Titanium diselenide is characterized by a band gap of 0.08 eV. Ti0.99Cu0.01O2 is a wide-gap material with a band gap of 3.08 eV.